The band gap of SrFe4Sb12 is 0 eV, as it is metallic.

SrAuSi3 is a metal ($E_g$ = 0 eV).

Consider SrSiN2, which has a band gap of 4.2 eV.

SrSn(PO4)2 is a wide-gap material with a band gap of approximately 3.76 eV.

It takes about 3.04 eV to lift an electron across the band gap of Cu2SrSiS4.

Sr3Fe2Cl2O5 exhibits a band gap of 2.2 eV.